PbSnF4 has a wider band gap (3.5 eV) than NaSnP (0.95 eV). Another example is Rb2Sn4S9, with a band gap of 2.56 eV. ZnSnO3 has a 3.5 eV band gap. KInSn2S6 is a semiconductor whose band gap is 2.17 eV. The accepted value for the band gap of La2Sn2O7 is 4.5 eV.